Reported measurements

Pb (Fm-3m): Slope of the superconducting transition temperature of fcc Pb with hydrostatic pressure up to 26 kbar, dTc/dP (negative: Tc falls under pressure) | experimental | value -3.61 1e-5 K/bar